The bandgap of Ti2In5 is 0 eV, as it is metallic.

For In4Te3, the bandgap is around 0.48 eV.